| Compound | Gap (eV) |
|---|---|
| MnB2 | 0 |
| BiMn2O5 | 1.2 |
| MnTe | 1.3 |
| Li3SrMnN3 | 1.11 |
| Cu2.05Mn0.98Sn0.99Se4 | 1.21 |
| MnF2 | 9.0 |
| MnSb2Se4 | 0.31 |
| Pr0.5Sr0.5MnO3 | 0.3 |
| Mo | 0 |
| Mo3Ge | 0 |